The gap is 2.14 eV for Ga2Sn2S5, 1.05 eV for PbSnS2, 2.43 eV for K2Ag2Sn2S6, 0.93 eV for Cu2Sn3S7, 2.44 eV for Cs2Sn2S6, 0 eV for CeSn3, 4.0 eV for Li2SnTeO6, 0 eV for Nb5GaSn2, 1.79 eV for Tl0.8In0.8Sn0.2Se2 and 0 eV for U3Au3Sn4.